When Li2MnO3 (C2/m, powder, 6 K) is measured, the unit cell is a = 4.92 Å, b = 8.51 Å, c = 5.01 Å.